YbSe
Band gap: 1.35 eV

Sr₂Sb₂Se₃O₂
Band gap: 1.72 eV

PbSe0.5Te0.5
Band gap: 0.3 eV

FeAsSe
Band gap: 0.6 eV